K2FeGe3Se8 is a semiconductor whose energy gap is approximately 1.95 eV. Consider Ag2GeTe3, which has an energy gap of approximately 0.25 eV. Li0.95Zn0.05Ge1.95Ga0.05N3 is a wide-gap material with an energy gap of 3.81 eV. The energy gap of V5Ge3 is 0 eV, as it is metallic.